Table 8. Forbidden gap of some solids
Material	Eg (eV)
Y₄GaSbS₉	2.06
Bi0.6Sb1.4Te3	0.18
Rb₃Sb₂Br₉	2.48
Ba₂FeSbS₅	0.95
CuSbPbS1.5Se1.5	1.06
MnSb₂S₄	1.0